Reported measurements

- YbAl2Si2 (P-3m1, powder): unit cell (measured) a = 4.156 Å, c = 6.914 Å
- YGa (Cmcm): unit cell (measured) a = 4.302 Å, b = 10.86 Å, c = 4.073 Å, 23.79 Å³ per atom
- Dy6UO12 (R-3, powder, 295 K): unit cell (measured) a = 9.975 Å, c = 9.437 Å
- Be3P2H4O10 (C2/c): unit cell (measured) 9.15 Å³ per atom
- La2WO6 (Pmn21, 298 K): unit cell (measured) a = 16.555 Å, b = 8.886 Å, c = 5.521 Å, 15.04 Å³ per atom
- LiLa2Si2Ge4 (Cmmm, 293 K): unit cell (measured) a = 4.146 Å, b = 21.067 Å, c = 4.37 Å, 21.21 Å³ per atom
- MgGaAu2 (P63/mmc, 297 K): unit cell (measured) a = 4.402 Å, c = 8.54 Å
- Bi3BrO4 (Pnna): unit cell (measured) a = 5.705 Å, b = 18.949 Å, c = 5.694 Å, 19.23 Å³ per atom
- GaBi4Cl4 (P63): unit cell (measured) a = 17.76 Å, c = 12.979 Å, 32.83 Å³ per atom
- CsNbF6 (R-3): unit cell (measured) a = 7.866 Å, c = 8.162 Å
- RbSc5Te8 (C2/m): unit cell (measured) a = 21.306 Å, b = 4.139 Å, c = 10.22 Å
- YB12 (Fm-3m): unit cell (measured) a = 7.5 Å
- BaH2N2O5 (P61): unit cell (measured) a = 7.07 Å, c = 17.886 Å, 12.90 Å³ per atom
- NpSe2O6 (P21/c, 296 K): unit cell (measured) 14.45 Å³ per atom
- PrAsO4 (I41/a): unit cell (measured) c = 11.682 Å
- SrPd2Si2 (I4/mmm): unit cell (measured) c = 9.88 Å
- La0.33Ba0.67TiO3 (Pm-3m): unit cell (measured) a = 3.976 Å
- Ba2TiOF6 (Cc): unit cell (measured) 15.49 Å³ per atom
- Gd0.3Y0.7PtMg (P-62m): unit cell (measured) a = 7.332 Å, c = 4.083 Å
- CeCo9Ge4 (I4/mcm, polycrystal, 295 K): unit cell (measured) a = 7.981 Å, c = 11.883 Å
- C6H12N2O8 (P-1, 120 K): unit cell (measured) a = 6.149 Å, b = 6.198 Å, c = 7.364 Å
- ZnFe4CoO8 (Fd-3m, 295 K): unit cell (measured) a = 8.411 Å
- YbRh0.64Co1.36Si2 (I4/mmm): unit cell (measured) a = 3.911 Å, c = 9.743 Å
- PuS (Fm-3m, 300 K): unit cell (measured) a = 5.536 Å
- NiFe3N (Pm-3m, film, 20 nm): unit cell (measured) a = 3.789 Å
- CuC4O8N4H14 (C2/c, 123 K): unit cell (measured) 9.07 Å³ per atom
- Y2InCl7 (Pnma): unit cell (measured) a = 12.716 Å, b = 6.899 Å, c = 12.642 Å, 27.73 Å³ per atom
- YbPt2 (Fd-3m): unit cell (measured) a = 7.546 Å, 17.90 Å³ per atom
- C6H2O2NBr3 (C2/c, 297 K): unit cell (measured) 16.36 Å³ per atom
- K2ZnCl4 (Pna21): unit cell (measured) a = 27.251 Å, b = 12.578 Å, c = 7.239 Å, 29.54 Å³ per atom
- SrV3O7 (Pmmn, 225 K): unit cell (measured) a = 5.295 Å, b = 10.534 Å, c = 5.295 Å, 13.43 Å³ per atom
- KRb2ScF6 (P21/c, 150 K): unit cell (measured) 18.16 Å³ per atom